AlBMo is a metal (Eg = 0 eV). B6P's bandgap is about 3.3 eV. Al(FeB)2 is metallic, so its bandgap is 0 eV. What is the bandgap of CsAu? It is 2.5 eV. How wide is the bandgap in RbAuCl4? It's approximately 2.37 eV. ScAu is a metal, with no bandgap.